The band gap is 0 eV for Zr2Al, 0 eV for ZrN, 0 eV for Zr2Si, 0 eV for NiZr, 0 eV for Zr5Ge3, 4.9 eV for BaZr0.999Bi0.001O3, 0 eV for ZrNi2Sn, 0 eV for ZrAl3, 0 eV for Hg3Zr and 0 eV for Zr3Al2.